BaZnSnSe4
Bandgap: 1.88 eV

Li2ZnSnSe4
Bandgap: 2.0 eV

Zn3Ta2O8
Bandgap: 4.5 eV

zinc metatitanate (ZnTiO3)
Bandgap: 3.1 eV

Ca(ZnSb)2
Bandgap: 0.26 eV

ZnGeGaN3
Bandgap: 3.03 eV

zinc monoarsenide (ZnAs)
Bandgap: 0.9 eV

ZnP2 (P41212)
Bandgap: 2.21 eV

BaLa2ZnO5
Bandgap: 4.7 eV

Zn2Mo3O8
Bandgap: 1.9 eV